CaCO3 (R-3c, load 1.96 N) | experimental | Knoop hardness 0.979 GPa
SiO2 (P3121, load 4.9 N) | experimental | Knoop hardness 7.27 GPa
InI (Cmcm) | experimental | Knoop hardness 0.265 GPa
MgF2 (P42/mnm) | experimental | Knoop hardness 4.07 GPa
Cu3Sn (Pmmn, polycrystal, load 0.098 N) | experimental | Knoop hardness 5.44 GPa
GaP (F-43m) | experimental | Knoop hardness 9.5 GPa